Values from experiment

Experiments find that Tm5Ni2In4 (Pbam, polycrystal, 295 K) has a unit cell of a = 7.834 Å.
Experiments find that Co2Ti0.2Nb0.8Al (Fm-3m) has a unit cell of a = 5.938 Å.
Experiment gives HoPdBi (F-43m, powder, 300 K) a unit cell of a = 6.601 Å.
Experiment gives C11H10AgF3N2O3S (P21/c, 173 K) a unit cell of a = 7.952 Å, b = 17.294 Å, c = 10.795 Å.
Experiment gives TbMgPb (I4/mmm, powder, 295 K) a unit cell of a = 4.423 Å, c = 15.987 Å.
Experiment gives GaH12C4NCl4 (Pbcm, 249 K) a unit cell of a = 6.404 Å, b = 12.874 Å, c = 14.174 Å, 13.28 Å³ per atom.
Experiments find that KErTe2 (R-3m) has a unit cell of a = 4.41 Å, c = 24.27 Å, 34.06 Å³ per atom.
Experiment gives FeSe0.5Te0.5 (P4/nmm, tetragonal PbO-type, 300 K) a unit cell of a = 3.79 Å, c = 6.02 Å.
Experiments find that BaCuF4 (Cmc21) has a unit cell of a = 4.476 Å, b = 13.972 Å, c = 5.551 Å, 14.46 Å³ per atom.
Experiments find that CuAlSe2 (I-42d) has a unit cell of a = 5.6 Å, c = 10.9 Å.
Experiment gives C3F4 (P21/c, 100 K) a unit cell of 12.88 Å³ per atom.
Experiment gives Cs2Ti0.56Sn0.44Br6 (Fm-3m) a unit cell of a = 10.8 Å.
Experiments find that CaCO3 (P-1, 293 K) has a unit cell of 11.35 Å³ per atom.
Experiment gives K4MoS3O14 (Pnma, 120 K) a unit cell of a = 7.593 Å, b = 17.128 Å, c = 10.513 Å, 15.54 Å³ per atom.
Experiments find that Co2P2O7 (P21/c) has a unit cell of 10.95 Å³ per atom.
Experiment gives SrCrO4 (P21/c) a unit cell of b = 7.375 Å.